What is the band gap of PrNi2B2C? It has none, as it is a metal.

NbC0.5 is a metallic conductor, and has no band gap.